Laboratory data

La4Ni3O8 (I4/mmm, powder): Pressure, on compression at room temperature, above which the T' structure of La4Ni3O8 (fluorite La-O2-La blocks) begins to transform reversibly to the denser T-dagger structure (rock-salt LaO blocks, shorter a and longer c); the two phases coexist up to about 40 GPa | experimental | value 21 GPa
Te (P3121, trigonal Te-I to Te-II): first appearance of Te-II in diffraction | experimental | value 3.8 GPa
Zn(IO3)2 (P21, powder, monoclinic, 300 K): first isosymmetric transition, P21 to P21 | experimental | value 3.4 GPa
CeRu2Ge2 (I4/mmm): critical pressure suppressing long-range magnetic order | experimental | value 7 GPa
CeO2 (Fm-3m, cubic fluorite): cubic fluorite to orthorhombic alpha-PbCl2 type | experimental | value 31 GPa
C22H12S2 (P21, powder): Hydrostatic pressure at which the linear compressibilities of DNTT along a and b become equal (a is the more compressible below it, b above it) | experimental | value 0.15 GPa
GaAgTe2 (I-42d, powder): Pressure at which chalcopyrite AgGaTe2 begins to transform, on compression, to a cation-disordered tetragonal P-4 phase (with a coexisting phase) | experimental | value 4.02 GPa
VBO3 (R-3c): Approximate pressure (diamond-anvil compression, not biaxial strain) at which VBO3 undergoes an abrupt electronic transition; the optical gap, 3.02 eV in the low-pressure phase, falls to 2.25 eV in the high-pressure phase | experimental | value 30 GPa
LaVO4 (I41/amd, nanostructure): Pressure beyond which zircon-type LaVO4 nanocrystals transform to the monazite structure under nominally hydrostatic compression (not biaxial strain); positive pressure is compressive | experimental | value 5.9 GPa
ZnCO3 (R-3c, 295 K): Volume response to pressure, as the zero-pressure isothermal bulk modulus -V dP/dV (positive: the cell shrinks as pressure rises), from a third-order Birch-Murnaghan fit with fixed pressure derivative to cell volumes measured up to 50 GPa at room temperature | experimental | value 126.8 GPa
LaMnPO (P4/nmm, ZrCuSiAs type at ambient pressure): antiferromagnetic metal to paramagnetic metal | experimental | value 34 GPa
BW (Cmcm, powder, 295 K): Zero-pressure bulk modulus, -V dP/dV, of orthorhombic WB (stabilised with 5% Ta on the W site) from its hydrostatic-equivalent compression curve to 52 GPa, second-order Birch-Murnaghan fit (B' fixed at 4) | experimental | value 341 GPa
MoP (P-6m2, powder): Zero-pressure bulk modulus from the fall of cell volume under hydrostatic pressure below 25.3 GPa at room temperature (Birch-Murnaghan fit, B0' fixed at 4, V0 = 28.852 A^3) | experimental | value 213 GPa
BaMoO4 (I41/a, powder): Hydrostatic pressure at which scheelite BaMoO4 (I41/a) transforms to the monoclinic fergusonite structure (I2/a) on compression; first order and reversible | experimental | value 5.8 GPa
RuPbO3 (Pnma, powder, 295 K): Pressure at which PbRuO3, on compression at room temperature, undergoes a first-order transition from the Pbnm perovskite to a polar Pbn21 phase (a jumps up; b, c and the volume drop, in Pbnm axes) | experimental | value 32 GPa
GeTe (R3m, powder): Pressure at which rhombohedral GeTe was seen to transform to the NaCl-type structure on hydrostatic compression at room temperature, with no detectable volume jump | experimental | value 3 GPa
Mg (P63/mmc, powder, 300 K): Pressure at which bcc Mg first appears from hcp Mg on compression at room temperature (±2 GPa); the two phases coexist up to 58 GPa in this run | experimental | value 50 GPa
CaMoO4 (I41/a, powder): Zero-pressure bulk modulus B0 = -V dP/dV of scheelite CaMoO4, from the fall of its cell volume under pressure | experimental | value 82 GPa
NbP (I41md): Increase in the fitted bulk modulus of NbP on compression through the isostructural transition near 9 GPa, from 207 GPa below it to 243 GPa above it (Birch-Murnaghan fits with B' fixed at 5) | experimental | value 36 GPa
Li (Im-3m, bcc to fcc): bcc to fcc transition on compression | experimental | value 7.5 GPa
H2O2 (P41212): Pressure up to which tetragonal (P41212) hydrogen peroxide, phase I, stays stable on compression; above it the crystal turns into orthorhombic phase II, the change being spread over 13 to 18 GPa | experimental | value 15 GPa
KBe2BO3F2 (R32, powder, 295 K): Hydrostatic pressure at which the lattice constant a passes through a minimum: a shrinks below it and grows above it up to about 10 GPa (negative area compressibility in the ab plane) | experimental | value 3 GPa
ZnCO3 (R-3c): Zero-pressure bulk modulus, -V dP/dV, from a Birch-Murnaghan fit to the fall of the cell volume under pressure up to 50 GPa at room temperature, with no phase transition in that range | experimental | value 126.8 GPa
P (Cmce, 295 K): Hydrostatic pressure at which the linewidths (FWHM) of the Ag1, B2g and Ag2 Raman modes of bulk black phosphorus pass through a minimum at room temperature, narrowing below it and broadening above it | experimental | value 1.1 GPa
Yb(FeGe)2 (I4/mmm): Critical pressure above which the non-magnetic ground state of YbFe2Ge2 gives way to antiferromagnetic order at low temperature; below it, ambient pressure included, there is no magnetic order (the order under pressure has not been shown to be that of the Fe spins, and may be that of Yb) | experimental | value 9 GPa
TaN (P-6m2, powder): Zero-pressure bulk modulus K0 = -V dP/dV of WC-type TaN, from the unit-cell volume measured against pressure (positive: the volume shrinks with pressure) | experimental | value 351 GPa
Si (Ia-3): Bulk modulus of silicon in the hexagonal-diamond (lonsdaleite-type) phase, polycrystalline. The value is the modulus of the hexagonal phase itself, not a difference from BC8 (Ia-3) silicon | experimental | value 91.8 GPa
HfB2 (P6/mmm, powder): Resistance of the cell volume to hydrostatic pressure, K0 = -V dP/dV at zero pressure (positive means the volume shrinks under pressure), from a third-order Birch-Murnaghan fit, with K0' = 3.38, to the hydrostatic pressure-volume curve up to 50 GPa | experimental | value 282 GPa
Se (P3121, powder): Pressure at which Se, compressed from the trigonal phase (P3121), changes from incommensurate monoclinic Se-IV to the beta-Po-type rhombohedral phase Se-V (R-3m); the rhombohedral phase is the one found above this pressure | experimental | value 80 GPa
ZrO2 (P42/nmc): Pressure above which tetragonal ZrO2, held above 600 degC, transforms on compression to the denser orthorhombic cotunnite-type phase; the boundary is almost independent of temperature | experimental | value 12.5 GPa
MnTe2 (Pa-3, powder): Resistance of the MnTe2 cell volume to hydrostatic compression (not biaxial strain): zero-pressure bulk modulus -V dP/dV from a Murnaghan fit with pressure derivative 8.8, up to about 9 GPa; positive means that the cell shrinks under pressure | experimental | value 34.6 GPa
CdCr2Se4 (Fd-3m, powder, cubic spinel to tetragonal I-4): cubic Fd-3m to tetragonal I-4 | experimental | value 10 GPa